What is the band gap of SrPd2Sb2? It has none, as it is a metal. Consider SrZnSnS4, which has a band gap of 2.83 eV. Rh2Sr is metallic, so its band gap is 0 eV. The band gap of Sr2ZnGe2OS6 is 3.3 eV. The accepted value for the band gap of Li2SrSiS4 is approximately 3.94 eV. Sr(ZnSb)2 is a narrow-gap material with a band gap of 0.27 eV.